Co₂Ge is metallic, so its band gap is 0 eV.

LuGa₅Co has a band gap of 0 eV. It is a metal.

What is the band gap of LuCo₃B₂? It has none, as it is a metal.

The band gap in Sr₂Co(BO₃)₂ amounts to approximately 3.5 eV.